Laboratory data

composition	unit cell (measured)
ScOsGe (P-62m)	c = 3.47 Å
CdHC2O3 (P21/c, 291 K)	11.3 Å³ per atom
H5C6NCl2O (P21/c, 173 K)	12.0 Å³ per atom
Ca5P3O12F (P63/m)	a = 9.37 Å, c = 6.88 Å, 12.5 Å³ per atom
H5PbC2SIN6 (P21/c, 293 K)	13.8 Å³ per atom
C14H9S2 (P21, 153 K)	10.7 Å³ per atom
Mg4Rh7P6 (Im-3m)	a = 7.84 Å
Ti0.5Ta0.5B (Pnma)	a = 6.13 Å, b = 3.09 Å, c = 4.64 Å
KC4N3 (P-1, 203 K)	a = 3.85 Å, b = 8.68 Å, c = 8.85 Å
ZnSnP2 (I-42d)	a = 5.65 Å, c = 11.3 Å
C5H7N4O (P-1, 293 K)	9.1 Å³ per atom
NdH3S2O9 (P21/c, 293 K)	11.4 Å³ per atom
Li8CeO6 (R-3)	a = 5.64 Å, c = 16.03 Å
H4CN2O (P-421m, 123 K)	a = 5.58 Å, c = 4.7 Å, 9.1 Å³ per atom
AlBPbO4 (Pbcn)	a = 7.04 Å, b = 9.9 Å, c = 9.43 Å, 11.7 Å³ per atom
LiFeO2 (I41/amd, powder, 295 K)	a = 4.05 Å, c = 8.75 Å